Mg2Ge0.2Si0.8 possesses an energy gap of around 0.79 eV.

With an energy gap of around 3.2 eV, calcium magnesium nitride (CaMg2N2) is a wide-gap material.